BaHf0.54Zr0.46S3
Bandgap: 1.94 eV

ZrSi₂
Bandgap: 0 eV

ZrO₂
Bandgap: 5.8 eV

GaZr₂
Bandgap: 0 eV

ZrV₂O₇
Bandgap: 2.05 eV

ZrNi₂Sn
Bandgap: 0 eV